Take the energy gap of Tm₂O₃ to be 5.4 eV.

TmNi₂B₂C has no energy gap: it is a metal.

TmV₂BiO₈ is a semiconductor whose energy gap is approximately 2.61 eV.

What is the energy gap of TmMo₆S₈? It has none, as it is a metal.